What is the band gap of CsInSe₂? It is 2.81 eV.

BiCuOS0.5Se0.5 is a semiconductor whose band gap is 0.89 eV.

The accepted value for the band gap of SnS0.34Se1.66 is approximately 1.41 eV.

Copper indium selenide is known to have a band gap of 1.02 eV.